{"formula": "CoV2O6 (P-1, powder, 2 K)", "source": "measured", "unit cell": "a = 4.809 Å"}
{"formula": "Sr3ZrTi2O9 (Pm-3m)", "source": "measured", "unit cell": "a = 3.958 Å"}
{"formula": "LaCrO3 (Pnma, powder)", "source": "measured", "unit cell": "a = 5.479 Å, b = 7.762 Å, c = 5.516 Å"}
{"formula": "Ti3Ir (Pm-3n)", "source": "measured", "unit cell": "a = 5.002 Å, 15.64 Å³ per atom"}
{"formula": "MgCo6P4 (P-6m2)", "source": "measured", "unit cell": "a = 6.609 Å, c = 3.38 Å"}
{"formula": "BaNi2As1.94P0.06 (I4/mmm, 295 K)", "source": "measured", "unit cell": "a = 4.136 Å, c = 11.647 Å"}
{"formula": "MnSe (P63mc, film, 47 nm)", "source": "measured", "unit cell": "a = 4.18 Å, c = 6.78 Å"}
{"formula": "NO (P21/c)", "source": "measured", "unit cell": "c = 6.68 Å"}
{"formula": "C12H16FeN6O2S2 (P-1, 293 K)", "source": "measured", "unit cell": "11.20 Å³ per atom"}
{"formula": "BaEr2ZnO5 (Pnma)", "source": "measured", "unit cell": "a = 12.303 Å, b = 5.697 Å, c = 7.048 Å, 13.72 Å³ per atom"}
{"formula": "SrRuO3 (Pnma, powder, 300 K)", "source": "measured", "unit cell": "a = 5.534 Å"}
{"formula": "Mn2Te3O8 (C2/c, powder)", "source": "measured", "unit cell": "a = 12.896 Å, b = 5.398 Å, c = 11.907 Å"}
{"formula": "C10H14MnN4O8 (P-1, 100 K)", "source": "measured", "unit cell": "9.62 Å³ per atom"}
{"formula": "Na2RuO3 (C2/c, powder, ordered monoclinic honeycomb, 100 K)", "source": "measured", "unit cell": "a = 5.413 Å, b = 9.359 Å, c = 10.811 Å"}
{"formula": "Ca2SnO4 (Pbam, powder, orthorhombic Pb2PtO4-type)", "source": "measured", "unit cell": "a = 5.75 Å, b = 9.699 Å, c = 3.266 Å"}
{"formula": "Li (Im-3m, 298 K)", "source": "measured", "unit cell": "a = 3.51 Å"}
{"formula": "Tl2TeBr6 (P4/mnc, powder)", "source": "measured", "unit cell": "c = 10.682 Å"}
{"formula": "MgCr1.7Rh0.3O4 (Fd-3m, cubic spinel solid solution, 300 K)", "source": "measured", "unit cell": "a = 8.368 Å"}
{"formula": "C5H9O3NS (P212121, 298 K)", "source": "measured", "unit cell": "a = 6.068 Å, b = 7.637 Å, c = 16.005 Å, 9.76 Å³ per atom"}
{"formula": "C15H20S (P-1, 293 K)", "source": "measured", "unit cell": "9.24 Å³ per atom"}
{"formula": "Cu3PS4 (Pmn21, film)", "source": "measured", "unit cell": "a = 7.29 Å, b = 6.3 Å, c = 6.06 Å"}
{"formula": "BaCu8P4 (I4/m)", "source": "measured", "unit cell": "a = 10.192 Å, c = 3.878 Å, 15.49 Å³ per atom"}
{"formula": "Nb7Fe3B8 (P6/mmm, 295 K)", "source": "measured", "unit cell": "a = 8.335 Å, c = 3.294 Å, 11.01 Å³ per atom"}
{"formula": "MnIr (P4/mmm)", "source": "measured", "unit cell": "a = 2.726 Å, c = 3.643 Å, 13.53 Å³ per atom"}